Some typical values of the gap are 0 eV for LaMgZn₂, 2.32 eV for Zn0.88Mn0.12Te, 1.5 eV for trizinc diphosphide (Zn₃P₂), 2.6 eV for K₃Rb₃Zn₄Sn₃Se₁₃, 3.28 eV for Ag₂ZnSiS₄ and 2.12 eV for CsZnAgS₂.